compound & method & band gap [eV] \\
\hline
CoTeO4 (P21/c, dirutile-type monoclinic, optical absorption spectroscopy) & experiment & 2.42 \\